For MnBi, the band gap is zero.

BiS2 has a band gap of 1.1 eV.

Bi2Te3 is a narrow-gap material. Its band gap is about 0.15 eV.

The accepted value for the band gap of PbBiO2Cl is 2.55 eV.

AgBi2 is a metallic conductor, and has no band gap.

For Bi3Ni, the band gap is zero.